| Compound | Forbidden gap (eV) |
|---|---|
| K2Ag2Sn2S6 | 2.43 |
| AgRhO2 | 1.7 |
| AgGaSe2 | 1.8 |
| AgCrSe2 | 0.5 |